NbBe2
Band-gap energy: 0 eV

CrBe12
Band-gap energy: 0 eV

BeS
Band-gap energy: 5.5 eV

TiBe2
Band-gap energy: 0 eV

OsBe2
Band-gap energy: 0 eV

ThBe13
Band-gap energy: 0 eV